{"formula": "KBOF2 (P21/c, 296 K)", "source": "lab-measured", "unit cell": "13.36 Å³ per atom"}
{"formula": "C3H3ON (P21/c, 298 K)", "source": "lab-measured", "unit cell": "10.03 Å³ per atom"}
{"formula": "Ti(FeGe)6 (P6/mmm, powder, 300 K)", "source": "lab-measured", "unit cell": "a = 5.012 Å, c = 7.991 Å"}
{"formula": "C3H8ON10 (P-1, 298 K)", "source": "lab-measured", "unit cell": "9.26 Å³ per atom"}
{"formula": "ErCuAs2 (P4/nmm, powder)", "source": "lab-measured", "unit cell": "c = 9.802 Å"}
{"formula": "VH14C2N2O2F4 (P-1, 125 K)", "source": "lab-measured", "unit cell": "8.27 Å³ per atom"}
{"formula": "GeO2 (P42/mnm)", "source": "lab-measured", "unit cell": "a = 4.395 Å, c = 2.859 Å, 9.20 Å³ per atom"}
{"formula": "C9H20ClNO4 (P212121, 293 K)", "source": "lab-measured", "unit cell": "a = 8.023 Å, b = 12.525 Å, c = 12.668 Å"}
{"formula": "Ta0.926W0.074 (Im-3m)", "source": "lab-measured", "unit cell": "a = 3.296 Å"}
{"formula": "Na3VF6 (P21/c)", "source": "lab-measured", "unit cell": "12.56 Å³ per atom"}
{"formula": "LaRu4P12 (Im-3, powder)", "source": "lab-measured", "unit cell": "a = 8.06 Å"}
{"formula": "ErTaO4 (P2/c, powder, 300 K)", "source": "lab-measured", "unit cell": "a = 5.099 Å"}